{"formula": "MoSe2 (P63/mmc, monolayer, 2H monolayer, scanning tunneling spectroscopy)", "source": "lab-measured", "band gap [eV]": 1.96}
{"formula": "NaB3P2S10 (I41/a, powder, UV-vis-NIR diffuse reflectance)", "source": "lab-measured", "band gap [eV]": 3.42}
{"formula": "TlSbP2S6 (P21, powder, diffuse reflectance)", "source": "lab-measured", "band gap [eV]": 2.34}
{"formula": "ZnO (P63mc, film, optical transmission)", "source": "lab-measured", "band gap [eV]": 3.23}
{"formula": "La3Ir3O11 (Pn-3, onset of infrared optical conductivity below about 50 K)", "source": "lab-measured", "band gap [eV]": 0.06}
{"formula": "SnS0.8Se1.2 (P-3m1, piezoreflectance, 300 K)", "source": "lab-measured", "band gap [eV]": 1.53}
{"formula": "ZnSc2S4 (Fd-3m, powder, diffuse reflectance)", "source": "lab-measured", "band gap [eV]": 2.07}
{"formula": "Sn(IO3)4 (P-1)", "source": "lab-measured", "band gap [eV]": 3.96}